Gap
- Li2BaGeSe4: 2.4 eV
- Li0.1Zn0.9Ge1.1Ga0.9N3: 3.1 eV